Band gap
- Sc₆RhTe₂: 0 eV
- ScCuCa0.03O2: 3.9 eV
- ScNiSb: 0.38 eV
- B₄Ru₄Sc: 0 eV
- ScGe₂: 0 eV
- Sc₃NiC₄: 0 eV